Tl₂TeBr₆ exhibits a band gap of approximately 2.06 eV.

The band gap is 1.76 eV in BiOBr0.375I0.625, against 1.56 eV in Cs₂Sn₂Br₃I₃.

Take the band gap of CuBi(WO₄)₂ to be around 1.8 eV.

Cs₄Cd(BiCl₆)₂ has a 3.2 eV band gap.

Sr2F2Bi0.667S2 is known to have a band gap of 1.85 eV.